Reported measurements

composition & method & ordered moment [μB] \\
\hline
CaCrO3 (Pnma, powder, orthorhombic GdFeO3-type perovskite, for Cr, 1.8 K) & experiment & 1.4 \\
CsNiCl3 (P63/mmc, for Ni) & experiment & 1.1 \\
YCo4B (P6/mmm, powder, for Co) & experiment & 1.6 \\
MnPSSe2 (R-3, layered rhombohedral, MnPSe3 type, for Mn, 15 K) & experiment & 4.5 \\
YMn6Sn4Ge2 (P6/mmm, hexagonal, Ge on 2c, for Mn, 1.5 K) & experiment & 2.2 \\
Co3(PO4)2 (P21/c, for Co, 4.2 K) & experiment & 3.5 \\
LaCo4Ga (P6/mmm, for Co, 293 K) & experiment & 0.6 \\
Li2VSiO5 (P4/nmm, powder, for V, 1.5 K) & experiment & 0.55 \\
Cr2TeO6 (P42/mnm, powder, for Cr, 4.2 K) & experiment & 2.5 \\
MgMn6Ge6 (P6/mmm, powder, for Mn, 1.4 K) & experiment & 2 \\
Ho2Ru2O7 (Fd-3m, powder, pyrochlore, for Ru, 20 K) & experiment & 1.2 \\
NdFeAsO (Cmme, powder, orthorhombic 1111-type (ZrCuSiAs-derived), for Fe) & experiment & 0.25 \\